For Nb₂₁S₈, the bandgap is zero.

For Nb₅Se₄, the bandgap is zero.